Some typical values of the forbidden gap are 4.5 eV for NaYbO2, 2.8 eV for NaIn0.9Fe0.1O2, 2.53 eV for C5H6IN3O2 and 1.8 eV for Sr2Ti0.6Mn0.4O4.